Ca3TaGa1.5Al1.5Si2O14 (P321, 296 K) | measured | elastic constant C14 -0.7 GPa
Be2SiO4 (R-3) | measured | elastic constant C14 0.1 GPa
GeO2 (P3121) | measured | elastic constant C14 2 GPa